Another example is NaLa(WO4)2, with a band gap of around 4.07 eV. Na0.35K0.65AsSe2 is a semiconductor with a band gap of 2.01 eV. Another example is Na2ZnGe2S6, with a band gap of approximately 3.25 eV. Na2MgPb is a metal, with no band gap. Na8Sn2(Ge2S6)2 has a 2.06 eV band gap. What is the band gap of NaTePO5? It is around 3.83 eV. NaSb3F10 is a wide-gap material whose band gap is 5.0 eV. Na4MgSi2Se6 is a semiconductor. Its band gap is about 2.85 eV. Na3Si17 has no band gap: it is a metal. NaBiMoWO8 has a band gap of about 3.24 eV.